E_g(holmium chromite (HoCrO3)) = 3.29 eV.

For CrAsRh, the energy gap is zero.

Cr3B4 is a metal, with no energy gap.

Chromium(III) sulfide (Cr2S3) is characterized by an energy gap of 0.9 eV.

With an energy gap of approximately 1.68 eV, silver chromite (AgCrO2) is a semiconductor.

CrTa3S6 has no energy gap: it is a metal.

The energy gap of lanthanum orthochromite is about 3.21 eV.

For gadolinium orthochromite (GdCrO3), the energy gap is 3.21 eV.

E_g(YCrB4) = 0.2 eV.

Cs2Cr3As3 is metallic, so its energy gap is 0 eV.